| Compound | Band gap (eV) |
|---|---|
| Ni₂B | 0 |
| SrNiSn₃ | 0 |
| LaNiO₃ | 0 |
| Ni₃V₂O₈ | 2.29 |